Table 3. Energy gap of some solids
Material	$E_g$ (eV)
Pm	0
Pr₂TeO₂	2.6